La3GaS5O is known to have a band gap of 2.3 eV. Ti0.995Cu0.005O2 is a wide-gap material whose band gap is approximately 3.17 eV. How wide is the band gap in Sr2GeGa2S6O? It's around 3.15 eV. Li2O2 exhibits a band gap of 3.0 eV.